Band-gap energy
- calcium orthovanadate (Ca3V2O8): 3.55 eV
- V2GeN: 0 eV
- BiMnVO5: 1.8 eV
- TaV2: 0 eV